composition	unit cell (lab-measured)
Ca0.95La0.05Ti0.95Al0.05SiO5 (C2/c)	a = 6.55 Å
Ca4Al6WO16 (I-43m)	a = 9.29 Å, 14.85 Å³ per atom